CeCoGe3
Band-gap energy: 0 eV

CoTa2
Band-gap energy: 0 eV

CoNb4Si
Band-gap energy: 0 eV

CeCo12B6
Band-gap energy: 0 eV